Values from experiment

compound	unit cell (measured)
Hg3As2F12 (P21/c)	17.0 Å³ per atom
LiPtF6 (R-3, 100 K)	a = 4.97 Å
NiH12SO9 (R3)	a = 8.72 Å, c = 9.2 Å, 8.8 Å³ per atom
CsPbBr1.8Cl1.2 (Pnma)	a = 8.11 Å, b = 11.58 Å, c = 8.11 Å
UCoGa (P-62m, 295 K)	c = 3.93 Å
C6H4O4N3Br (P21/c, 173 K)	11.6 Å³ per atom
SrErCuTe3 (Cmcm, 293 K)	b = 14.41 Å
Hg3AsSe4I (P63mc, 293 K)	a = 7.71 Å, c = 10 Å
ErZnPt (Pnma)	a = 6.87 Å, b = 4.08 Å, c = 8.1 Å
Ba3NiSb2O9 (P63/mmc, powder, 6H-A hexagonal perovskite)	a = 5.84 Å, c = 14.4 Å
LaP3O9 (C2221)	a = 8.65 Å, b = 11.3 Å, c = 7.4 Å, 13.9 Å³ per atom
CsZnBP2O8 (P-1)	14.4 Å³ per atom
PH11C6N2O3 (P21/c, 293 K)	9.1 Å³ per atom
NaNi0.5Sn1.5O4 (Pnma, 298 K)	a = 9.4 Å, b = 3.1 Å, c = 11.1 Å
TbVO4 (I41/amd, powder, zircon)	a = 7.17 Å, c = 6.32 Å
CoTa2O6 (P42/mnm, powder, 300 K)	a = 4.73 Å, c = 9.17 Å